Sr2SiS4 has a wider band gap (4.35 eV) than Cd4SiSe6 (1.95 eV).